C22H22N2O2S2 has a 2.73 eV bandgap. The bandgap of NaInS2 is around 2.3 eV.